## Pr2MgIrO6 (P21/c, of the Ir moments, down to 2 K, by magnetic susceptibility, on a polycrystal, for Ir)
Experimental results
magnetic order: antiferromagnetic

## CeRu2Al10 (Cmcm, orthorhombic YbFe2Al10-type)
Experimental results
magnetic order: antiferromagnetic

## GdScO3 (Pnma, by magnetisation and heat capacity, on a single crystal, at low temperature)
Experimental results
magnetic order: antiferromagnetic

## Cu2PrSi2 (I4/mmm, of the Pr moments, collinear, in the sequence + − + −, by neutron diffraction, for Pr)
Experimental results
magnetic order: antiferromagnetic

## LaFeAsO (Cmme, powder, orthorhombic low-temperature phase, tetragonal setting)
Experimental results
magnetic order: antiferromagnetic

## CeRu2Si2 (I4/mmm, down to 170 μK, by ac susceptibility and static magnetisation, on a single crystal)
Experimental results
magnetic order: none

## Sr2LiCoN2 (P42/mnm)
Experimental results
magnetic order: ferromagnetic

## CeNi2B2C (I4/mmm, by magnetic susceptibility)
Experimental results
magnetic order: none

## CeCu3Fe4O12 (Im-3, of the Fe moments, by magnetic susceptibility and neutron diffraction, on a powder, for Fe)
Experimental results
magnetic order: antiferromagnetic

## EuC6 (P63/mmc, in an incommensurate pattern, by zero-field muon spectroscopy, at low temperature)
Experimental results
magnetic order: antiferromagnetic

## CoMnO3 (R-3)
Experimental results
magnetic order: ferrimagnetic

## CeRh6Ge4 (P-6m2, by magnetisation measurements, on a single crystal, at low temperature)
Experimental results
magnetic order: ferromagnetic